It takes approximately 3.72 eV to lift an electron across the bandgap of Li0.9Zn0.1Ge1.9Ga0.1N3. ZrZn2 is a metal (Eg = 0 eV). KZn2BO3Br2 is an insulator with a bandgap of about 5.93 eV. ZnSnP2 (chalcopyrite) has a bandgap of about 1.66 eV. Eg(Zn3WN4) = 4.0 eV. How wide is the bandgap in ZnCd3O4? It's 2.8 eV.